Values from experiment

Ti2CS (P63/mmc, polycrystal) was studied experimentally, and its Vickers hardness equals 8 GPa. CuBiS2 (Pnma, load 0.98 N) was studied experimentally, and its Vickers hardness equals 1.94 GPa. As measured, ZrNi5 (F-43m, polycrystal, load 2.94 N) is found to have a Vickers hardness of 5.04 GPa. As measured, RuB (P-6m2) is found to have a Vickers hardness of 13.6 GPa. TiBe12 (I4/mmm, polycrystal, 98.3% dense, load 1.96 N) was studied experimentally, and its Vickers hardness equals 10.1 GPa. Pu2Ni17 (P63/mmc, polycrystal, load 0.245 N) was studied experimentally, and its Vickers hardness equals 6.04 GPa. CuFeS2 (I-42d) was studied experimentally, and its Vickers hardness equals 1.9 GPa. As measured, CrMnFeCoNi (Fm-3m, load 4.9 N) is found to have a Vickers hardness of 1.47 GPa. As measured, SrHfO3 (Pnma, polycrystal) is found to have a Vickers hardness of 9.31 GPa. As measured, FeCoNiPd (Fm-3m, load 4.903 N) is found to have a Vickers hardness of 1.84 GPa. As measured, Ti3SiC2 (P63/mmc, polycrystal, load 20 N) is found to have a Vickers hardness of 3.7 GPa. As measured, B (Pnnm) is found to have a Vickers hardness of 50 GPa.